Reported measurements

GaAsO4 (P3121) by measurement -> elastic constant C66 19.12 GPa
NdScO3 (Pnma) by measurement -> elastic constant C66 107.8 GPa
MoPbO4 (I41/a) by measurement -> elastic constant C66 33.7 GPa
Mg0.8Li0.1Sc0.1SiO3 (Pbcn, 295 K) by measurement -> elastic constant C66 67 GPa
LaF3 (P-3c1) by measurement -> elastic constant C66 46 GPa
GaN (P63mc, doped, wurtzite, 300 K) by measurement -> elastic constant C66 114.1 GPa
NaAl(SiO3)2 (C2/c) by measurement -> elastic constant C66 94 GPa
GaN (P63mc, wurtzite, 303 K) by measurement -> elastic constant C66 115.1 GPa
ZnSb (Pbca, 300 K) by measurement -> elastic constant C66 36 GPa
Ge3Pb5O11 (P3, 298 K) by measurement -> elastic constant C66 21.3 GPa
TiSi2 (Fddd) by measurement -> elastic constant C66 117.5 GPa
Ca0.96Na0.02Mg0.93Fe0.03Cr0.02Si2O6 (C2/c, 298 K) by measurement -> elastic constant C66 78.1 GPa